Table 5. Band gap of some solids
Material	$E_g$ (eV)
uranic oxide	2.3
cerium(III) vanadate (CeVO₄)	1.8
nickel oxide (NiO)	3.85
CeNiAsO	0